Laboratory data

InPd3 (I4/mmm, powder): Largest Ag content x in InPd3-xAgx that keeps the TiAl3-type structure, with Ag replacing Pd (assigned to the 2b site); above it elemental Ag segregates by measurement -> value 0.7 Ag atoms per formula unit